Experimental results

- RbVI3 (P63cm, by neutron scattering): Néel temperature (measured) 25 K